Task: give the experimental result for Se (P3121).
Answer: melting point 493.6 K

Q: What melting point has been measured for CaCl2 (P42/mnm)?
A: 1045 K.

Task: give the experimental result for Lu2O3 (Ia-3).
Answer: melting point 2763 K

Task: give the experimental result for SnBr4 (P21/c).
Answer: melting point 302.2 K